{"formula": "ErFeO3 (Pnma, orthorhombic distorted perovskite, Pbnm setting)", "source": "measured", "unit cell": "a = 5.25 Å, b = 5.58 Å, c = 7.58 Å"}
{"formula": "CdH2SeO5 (P21/c)", "source": "measured", "unit cell": "11.6 Å³ per atom"}